Laboratory data

| formula | unit cell, measured |
|---|---|
| ThIr5 (P6/mmm) | a = 5.315 Å, c = 4.288 Å, 17.48 Å³ per atom |
| Ga2O3 (R-3c, powder, 295 K) | a = 4.981 Å, c = 13.433 Å |
| CaSc2O4 (Pnma) | a = 9.65 Å, b = 3.16 Å, c = 11.2 Å, 12.20 Å³ per atom |
| Ta4C2.68 (R-3m) | a = 3.122 Å, c = 30.058 Å |
| C7H5Cl2FN2O3 (P-1, 173 K) | 11.38 Å³ per atom |
| Ba3Sn0.98N0.62O0.064 (Pm-3m) | a = 5.529 Å |
| CoMnVAl (F-43m, powder) | a = 5.805 Å |
| NaLiH6C6O7 (P-1, 300 K) | 9.49 Å³ per atom |
| InSb2Se4Br (C2/m, 293 K) | a = 20.772 Å, b = 4.002 Å, c = 11.939 Å |
| Co3Si4Ru (P213) | a = 4.527 Å |
| NbFeSb (F-43m, polycrystal, 95.1% dense) | a = 5.949 Å |
| CoAs3 (Im-3) | a = 8.195 Å, 17.20 Å³ per atom |
| Bi0.85Ca0.15VO3.925 (I41/a) | a = 5.131 Å, c = 11.711 Å |
| CoFe2Si (F-43m, polycrystal, 295 K) | a = 5.64 Å |
| NpI4O12 (P42/n, 193 K) | a = 9.879 Å, c = 5.306 Å, 15.23 Å³ per atom |
| VCdO3 (Pnma) | a = 14.301 Å, b = 3.598 Å, c = 5.204 Å, 13.39 Å³ per atom |